Reported measurements

[measured] Ba2FeMoO6 (Fm-3m, powder): Saturation moment per formula unit of rock-salt-ordered Ba2FeMoO6 with 5% Fe/Mo antisites (fraction of Fe on Mo sites and vice versa, by X-ray Rietveld refinement). This is the total moment of the partly disordered sample, not a change: value = 3.6 muB per formula unit
[measured] MnCo2Si (Fm-3m, film, 20 nm): Effective magnetic moment per formula unit from ferromagnetic resonance (temperature not stated) of a 20 nm epitaxial film with 25% of the Si replaced by Al, lower than the 5.08 muB of the Al-free Co2MnSi film of the same series: value = 4.85 muB per formula unit